Measurements on NaV2O5 (Pmmn) yield a unit cell of a = 3.611 Å.
By experiment, one obtains for Hf4CuSi4 (C2/m, 296 K) a unit cell of 16.43 Å³ per atom.
By experiment, one obtains for RuO2 (P42/mnm, powder, 295 K) a unit cell of a = 4.491 Å, c = 3.107 Å.
Measurements on Cu2CoSnSe4 (I-42m, powder) yield a unit cell of a = 5.668 Å, c = 11.315 Å.
By experiment, one obtains for VNbTaW (Im-3m) a unit cell of a = 3.204 Å.
Measurements on Ga2Se3 (F-43m, powder, cubic zinc blende with disordered cation vacancies) yield a unit cell of a = 5.423 Å.
Measurements on Na2MoSeO6 (P213) yield a unit cell of a = 8.375 Å, 14.69 Å³ per atom.
By experiment, one obtains for LaAgSb2 (P4/nmm, powder, tetragonal ZrCuSiAs-type, 300 K) a unit cell of c = 10.891 Å.